Some typical values of the gap are 1.0 eV for rhodium diphosphide and 0 eV for CeRhSn.